Experimental results

- Al3Ni2 (P-3m1, polycrystal): Approximate solid solubility of Ge in Al3Ni2 at 400 °C, as a share of all atoms; the Ge appears to replace Al, not Ni, since the Ni content stays near 40 at.%: value (experimental) 13.6 at.% Ge
- In2O3 (Ia-3, polycrystal): Approximate solubility limit of Ge on the In sites of In2O3 ceramics sintered at 1300 C (x = 0.01 in In2-xGexO3), above which In2Ge2O7 inclusions form: value (experimental) 0.5 at.% Ge